Experimental results

[measured] Cs3VS4 (Pnma, 153 K): unit cell = a = 9.71 Å, b = 11.36 Å, c = 9.68 Å, 33.4 Å³ per atom
[measured] Zn0.83Mn0.17Se (F-43m, zinc blende (B3)): unit cell = a = 5.7 Å
[measured] C20H10N2 (P-1, 100 K): unit cell = a = 3.79 Å, b = 12.86 Å, c = 13.5 Å
[measured] CeAgZnP2 (P-3m1): unit cell = a = 4.19 Å, c = 6.79 Å
[measured] ScRuGa (P63/mmc): unit cell = c = 8.41 Å
[measured] AlAgO2 (Pna21): unit cell = a = 5.43 Å, b = 6.98 Å, c = 5.38 Å, 12.7 Å³ per atom
[measured] ZnFe2O4 (Fd-3m): unit cell = a = 8.44 Å, 10.7 Å³ per atom
[measured] VZnC2N3F5 (Imma, 296 K): unit cell = a = 7.46 Å, b = 9.06 Å, c = 9.43 Å, 13.3 Å³ per atom
[measured] PrCuSe2 (P21/c, powder): unit cell = c = 7.15 Å
[measured] KBiNCl3O3 (P21/c): unit cell = 20.5 Å³ per atom
[measured] C9H3Cl2NO2S (C2/c, 120 K): unit cell = b = 5.89 Å
[measured] P2Pb3O8 (C2/c, 298 K): unit cell = 13.9 Å³ per atom
[measured] Bi3Ru3O11 (Pn-3): unit cell = a = 9.3 Å, 11.8 Å³ per atom
[measured] LaVI5O16 (P21/c, 293 K): unit cell = 15.5 Å³ per atom
[measured] Sr3Ir4Ga4 (I-43m): unit cell = a = 7.77 Å
[measured] Pt0.095Ru0.905 (P63/mmc): unit cell = c = 4.31 Å
[measured] Bi2BrIO2 (P4/nmm): unit cell = a = 3.95 Å
[measured] C7S2N2F5 (C2/c, 90 K): unit cell = 13.5 Å³ per atom
[measured] KFeSiO4 (Pna21, powder): unit cell = c = 5.48 Å
[measured] C14H10N4 (P-1, 296 K): unit cell = a = 6.36 Å, b = 6.93 Å, c = 7.07 Å
[measured] TiN (Fm-3m, film): unit cell = a = 4.23 Å
[measured] Ca2V2Se3O15 (Pnma, 296 K): unit cell = a = 7.83 Å, b = 16.76 Å, c = 9.68 Å, 14.4 Å³ per atom
[measured] LiHO (P4/nmm): unit cell = a = 3.55 Å, c = 4.33 Å, 9.1 Å³ per atom
[measured] PoCl2 (Pmmm): unit cell = a = 3.66 Å, b = 4.34 Å, c = 4.49 Å, 23.8 Å³ per atom